Tl2Hg3Te4 is a semiconductor. Its band gap is around 0.9 eV. Ce2TeO2 is a semiconductor whose band gap is 2.1 eV.